Bandgap
- FeSi2: 0.85 eV
- Si3N4: 5.05 eV
- Cu2ZnSn0.8Si0.2Se4: 1.3 eV
- Ba1.9Eu0.1MgSi2O7: 6.89 eV
- SmPt3Si: 0 eV
- MgPtSi: 0 eV